Mo6S8 is a metal (E_g = 0 eV).

BMo2 has a band gap of 0 eV. It is a metal.

MoWC2 is metallic, so its band gap is 0 eV.

Mo3C2 is a metal, with no band gap.